Experimental results

Cr (Im-3m): Enthalpy of taking interstitial N out of solid solution in bcc Cr to form Cr2N, N(dissolved) + 2 Cr = Cr2N, per mole of N atoms (negative means that dissolved N lies higher in enthalpy than N in the nitride) by measurement -> value -28500 cal/mol